Li2La2Ti3O10 is known to have a band gap of 3.64 eV.

The valence and conduction bands of La2Sn2O7 are separated by around 4.5 eV.

The band gap is 2.28 eV in LaS0.254Se0.746F, against 1.9 eV in La5Ti2CuS5O7.

Another example is LaN5Si3, with a band gap of about 4.5 eV.

LaSO is characterized by a band gap of 2.56 eV.

The conduction band of La2CuSbS5 lies about 2.06 eV above its valence band.

LaNi2P2 has a band gap of 0 eV. It is a metal.

LaFS0.81Se0.19 is characterized by a band gap of 2.53 eV.

LaTe has a band gap of 0 eV. It is a metal.